SiZr3 has a band gap of 0 eV. It is a metal. Zr3N4 (I-43d) is a semiconductor whose band gap is 1.6 eV. The band gap of Zr3Pb is 0 eV, as it is metallic. Zr is metallic, so its band gap is 0 eV. OsSiZr has no band gap: it is a metal. ZrNi2Al is a metal, with no band gap. KZrCuSe3 has a band gap of 0.9 eV. ZrMo2 is a metallic conductor, and has no band gap. What is the band gap of NiZr2? It has none, as it is a metal. For ZrIr2, the band gap is zero.